- ZnS (F-43m, from the gap's dependence on isotopic mass, by photoluminescence, on single crystals): zero-point shift of the gap (experimental) -105 meV